Band gap
- Na₃InP₂: 1.37 eV
- Cd₂P₃Cl: 1.87 eV